The bandgap in zinc carbodiimide amounts to around 4.32 eV. Tetraboron carbide (B4C) is a semiconductor whose bandgap is 2.09 eV. Another example is C (diamond), with a bandgap of 5.47 eV. C4H19Cs19Hg7N4Se19 has a bandgap of about 2.1 eV.